K2CsSb exhibits a band gap of about 1.0 eV. Cs2FeP2Se6 is a semiconductor with a band gap of around 2.02 eV.